What is the bandgap of Sr2MgMoO6? It is 2.7 eV. Y2Ir2O7 has a 0.4 eV bandgap. Another example is SrSn(PO4)2, with a bandgap of about 3.76 eV. Cs4HgSe4HO0.5 exhibits a bandgap of around 1.7 eV. Gd2Ti2S2O5 is characterized by a bandgap of around 1.88 eV. Fe10Ti10O35 is a semiconductor with a bandgap of 2.5 eV. Ag5IO6 has a bandgap of approximately 1.4 eV. How wide is the bandgap in Ca2FeOsO6? It's 1.2 eV. Cs2LiVO4 has a bandgap of about 3.7 eV. Sb4Br2O5 possesses a bandgap of 3.4 eV.